Measurements on AlN0.957O0.043 (P63mc) yield a unit cell of a = 3.113 Å.
By experiment, one obtains for TaSbO4 (Pnna) a unit cell of a = 5.542 Å, b = 11.78 Å, c = 4.916 Å, 13.37 Å³ per atom.
Measurements on CsPrS2 (P63/mmc) yield a unit cell of a = 4.237 Å.
By experiment, one obtains for C3H6P6ON7Cl9 (P-1, 120 K) a unit cell of 16.89 Å³ per atom.
Measurements on In1.84W0.16O3 (Ia-3, film) yield a unit cell of a = 10.18 Å.
By experiment, one obtains for CaSnO3 (Pm-3m) a unit cell of a = 3.945 Å, 12.28 Å³ per atom.
By experiment, one obtains for Al0.730Fe0.934Si0.336 (Pm-3m) a unit cell of a = 2.854 Å.
Measurements on SrMgGe (Pnma) yield a unit cell of a = 7.8 Å, b = 4.56 Å, c = 8.55 Å.
Measurements on C19H21NO3 (P1, 100 K) yield a unit cell of 8.97 Å³ per atom.
By experiment, one obtains for C4H4N3Cl (Cmce, 293 K) a unit cell of a = 7.638 Å, b = 8.224 Å, c = 17.1 Å, 11.19 Å³ per atom.
Measurements on C10H20MgO12 (P-1, 296 K) yield a unit cell of 8.84 Å³ per atom.
Measurements on CdI2 (P3m1) yield a unit cell of a = 4.24 Å, c = 47.86 Å, 35.48 Å³ per atom.
Measurements on LaPO4 (P21/c) yield a unit cell of 12.66 Å³ per atom.
Measurements on KSO3 (P321) yield a unit cell of a = 9.82 Å, c = 6.36 Å, 17.70 Å³ per atom.
By experiment, one obtains for BaRh2 (Fd-3m, powder) a unit cell of a = 7.872 Å.
Measurements on Co0.01Fe0.99Si (P213) yield a unit cell of a = 4.484 Å.
Measurements on CrHO2 (Pmn21) yield a unit cell of a = 2.963 Å, b = 4.332 Å, c = 4.873 Å, 7.82 Å³ per atom.
By experiment, one obtains for UTeAs (I4/mmm) a unit cell of a = 4.15 Å, c = 17.27 Å, 24.79 Å³ per atom.
Measurements on CuTeSeBr (P21/c, powder) yield a unit cell of a = 8.155 Å, b = 4.765 Å.
Measurements on H5C3NCl (P21/c, 293 K) yield a unit cell of 10.72 Å³ per atom.
By experiment, one obtains for KRuO4 (I41/a, powder, 280 K) a unit cell of a = 5.611 Å, c = 12.959 Å.
Measurements on HCO2 (P21/c, 228 K) yield a unit cell of 9.70 Å³ per atom.
Measurements on Co2Ti0.8V0.2Sn (Fm-3m) yield a unit cell of a = 6.026 Å.
Measurements on EuH3CSO7 (P41, 296 K) yield a unit cell of a = 6.913 Å, c = 11.596 Å, 10.66 Å³ per atom.
By experiment, one obtains for DyVO4 (I41/amd) a unit cell of a = 7.143 Å, c = 6.313 Å, 13.42 Å³ per atom.
Measurements on KZnB3O6 (P-1, 93 K) yield a unit cell of 12.24 Å³ per atom.
By experiment, one obtains for FeH2SO5 (C2/c, 113 K) a unit cell of a = 7.04 Å, b = 7.576 Å, c = 7.745 Å.
Measurements on TiMn2O4 (P4322) yield a unit cell of a = 6.17 Å, c = 8.564 Å, 11.64 Å³ per atom.
By experiment, one obtains for MnGa2O4 (Fd-3m, powder) a unit cell of a = 8.451 Å.
By experiment, one obtains for CuH5C3SIN3 (P21/c, 293 K) a unit cell of 13.71 Å³ per atom.
Measurements on CaAlO2F4 (P-1) yield a unit cell of 13.34 Å³ per atom.
By experiment, one obtains for MgTa2O6 (P42/mnm, powder, tri-rutile) a unit cell of a = 4.719 Å, c = 9.2 Å.